Gap
- yttrium diboride: 0 eV
- Ga4B2O9: 4.46 eV
- Sr2Mg(BO3)2: 7.21 eV
- yttrium tetraboride: 0 eV
- Al(FeB)2: 0 eV
- AlBMo: 0 eV